Table 3. Energy gap of some solids
Material	E_g (eV)
aluminum orthophosphate	8.1
Mg2PN3	5.0